What is the band gap of tungsten monoboride (WB)? It has none, as it is a metal. Mg10Ir19B16 is metallic, so its band gap is 0 eV. For B4LuRu4, the band gap is zero. LaBS3 is known to have a band gap of about 3.18 eV.